Ag0.25Zn0.75
Band-gap energy: 0 eV

Zn2In2O5
Band-gap energy: 2.9 eV

CaMgZnN2
Band-gap energy: 2.45 eV

ZnSc2S4
Band-gap energy: 2.1 eV

lithium zinc arsenide (LiZnAs)
Band-gap energy: 1.51 eV

ZnAg
Band-gap energy: 0 eV